Ca₂V₂O₇
Band gap: 2.67 eV

Na₂CaV₄O₁₂
Band gap: 2.92 eV

V₅Si₃
Band gap: 0 eV

V₃Pb
Band gap: 0 eV